K2SiF6
Bandgap: 9.6 eV

LiF
Bandgap: 13.7 eV

Sr2SnSe3F2
Bandgap: 2.24 eV

KCa2Fe4As4F2
Bandgap: 0 eV